| Crystal | $E_g$ (eV) |
|---|---|
| CuNbN2 | 1.3 |
| CuY3GeS7 | 2.12 |
| CuP2 | 1.55 |
| CuAlSe2 | 2.67 |
| EuCu5 | 0 |
| Cu5Zn8 | 0 |